| composition | value [cm3/mol], measured |
|---|---|
| CaO (Fm-3m, 295 K): Molar volume of the CsCl-type (B2, Pm-3m) phase of CaO, formed from rocksalt under pressure, extrapolated to zero pressure from room-temperature compression data up to 135 GPa (± 0.2 cm3/mol) | 14.8 |